Laboratory data

Task: give the experimental result for CdC4N6 (P21/c).
Answer: unit cell 16.29 Å³ per atom